Sc₆FeTe₂ has a band gap of 0 eV. It is a metal. $E_g$(Ge(BiTe₂)₂) = 0.2 eV. The valence and conduction bands of LaCuOTe are separated by about 2.31 eV. For Hg₂GeTe₄, the band gap is about 0.4 eV. For Hg₃Te₂Br₂, the band gap is approximately 2.7 eV. CdMoTeO₆ has a 3.59 eV band gap. What is the band gap of Rh₂Te? It has none, as it is a metal. For Ge₂Sb₂Te₅, the band gap is approximately 0.5 eV. In₄Te₃ possesses a band gap of around 0.48 eV. Another example is CuGaSe0.75Te1.25, with a band gap of approximately 1.44 eV.